HfS0.8Se1.2
Bandgap: 1.54 eV

HfNi2Sn
Bandgap: 0 eV

SmHfO2N
Bandgap: 2.85 eV

BaHf0.176Zr0.824S3
Bandgap: 1.88 eV

hafnium
Bandgap: 0 eV

HfS0.4Se1.6
Bandgap: 1.35 eV

hafnium(IV) nitride (Hf3N4)
Bandgap: 1.8 eV

KHfCuS3
Bandgap: 1.7 eV

HfS1.36Se0.64
Bandgap: 1.66 eV

cesium hafnium chloride
Bandgap: 5.6 eV